Mn5Si3 has an energy gap of 0 eV. It is a metal.

Zr2Si has an energy gap of 0 eV. It is a metal.

Ir3Si5Y2 is a metal, with no energy gap.

PrSi2 has no energy gap: it is a metal.

The energy gap of Fe5SiB2 is 0 eV, as it is metallic.

Al4SiO8's energy gap is 7.7 eV.

What is the energy gap of UNi2Si2? It has none, as it is a metal.

Cu2SiS3 (E_g = 2.56 eV) is a semiconductor.

RuSiTa has no energy gap: it is a metal.

E_g(Fe2SiSe4) = 0.66 eV.